For LiGe2N3, the band gap is 4.16 eV.

MoGe2 is a metal (E_g = 0 eV).

The band gap of GeI2 is 2.59 eV.

For RuGe, the band gap is approximately 0.15 eV.

UGe3 is a metal (E_g = 0 eV).

E_g(CsGeB3O7) = 5.76 eV.

What is the band gap of TaGeSi? It has none, as it is a metal.

BaPt4Ge12 is metallic, so its band gap is 0 eV.

Li2GeTeO6 has a 4.65 eV band gap.

Ho(FeGe)2 is a metallic conductor, and has no band gap.